Gap
- BaZr0.84Fe0.16O3: 3.0 eV
- TlFeTe2: 0.42 eV
- Sr2FeGe2S6O: 2.24 eV
- iron orthovanadate: 2.1 eV
- iron monosulfide (FeS): 0.1 eV
- CeFe4P12: 0.13 eV
- YIG: 2.8 eV
- triiron silicide: 0 eV
- FeAsSe: 0.6 eV
- Sc6FeTe2: 0 eV